What is the band gap of Y₂Ni₇? It has none, as it is a metal. Ni₃Ga has a band gap of 0 eV. It is a metal.